| Crystal | Forbidden gap (eV) |
|---|---|
| Ni₁₂P₅ | 0 |
| ZnSnP₁₄ | 1.6 |
| Pd₃P | 0 |
| CaCd₂P₂ | 1.58 |
| As0.7P0.3 | 0.28 |
| lithium cobalt(II) phosphate (LiCoPO₄) | 4.6 |